C18H10Cl2O2S2 has a bandgap of 2.08 eV. CeYbS3 is a semiconductor. Its bandgap is 1.3 eV.